YZn has a bandgap of 0 eV. It is a metal. Y3Ru4Ge13 is a metal, with no bandgap. YNiGe3 has no bandgap: it is a metal. Ir2Y3 has no bandgap: it is a metal. What is the bandgap of YIn3? It has none, as it is a metal. What is the bandgap of Ba2YInTe5? It is approximately 1.36 eV. Another example is YCuOSe, with a bandgap of about 2.58 eV. Ru2Y is a metallic conductor, and has no bandgap. LiYF4 has a wider bandgap (10.3 eV) than YH3 (2.45 eV).